As measured, YFe9.5Mo2.5 (I4/mmm, for Fe, 6 K) is found to have an ordered moment of 1 μB.
CoFeMnSi (F-43m, polycrystal, for Co, 295 K) was studied experimentally, and its ordered moment equals 0.88 μB.
As measured, HoSb (Fm-3m, at a low temperature, by neutron diffraction, for Ho) is found to have an ordered moment of 9.3 μB.
Ho2Ru2O7 (Fd-3m, powder, pyrochlore, for Ru, 0.1 K) was studied experimentally, and its ordered moment equals 1.8 μB.
As measured, KMoPClO5 (C2/m, powder, for Mo, 1.5 K) is found to have an ordered moment of 0.54 μB.
As measured, GdBiPt (F-43m, powder, half-Heusler (MgAgAs type), for Gd, 0 K) is found to have an ordered moment of 7.6 μB.
CuO (C2/c, roughly, at a low temperature, for Cu) was studied experimentally, and its ordered moment equals 0.68 μB.
As measured, HoTiGe (P4/nmm, at 2 K, by neutron diffraction, on a powder, for Ho) is found to have an ordered moment of 10 μB.
Ba2YRuO6 (Fm-3m, powder, B-site ordered cubic double perovskite, for Ru) was studied experimentally, and its ordered moment equals 2.2 μB.
As measured, ScMn6Ge6 (P6/mmm, powder, for Mn, 1.5 K) is found to have an ordered moment of 2.12 μB.
YbAs (Fm-3m, rock salt, for Yb) was studied experimentally, and its ordered moment equals 0.85 μB.
As measured, MnNiSb (F-43m, for Ni, 15 K) is found to have an ordered moment of 0.19 μB.
ErMn6Sn6 (P6/mmm, hexagonal, ferrimagnetic, for Mn, 5 K) was studied experimentally, and its ordered moment equals 2.321 μB.
As measured, CoPd (Fm-3m, for Co) is found to have an ordered moment of 2 μB.
As measured, Li2CoCl4 (Cmmm, powder, for Co, 1.5 K) is found to have an ordered moment of 2.1 μB.
As measured, Sr2LuRuO6 (P21/c, by neutron diffraction, for Ru) is found to have an ordered moment of 2.1 μB.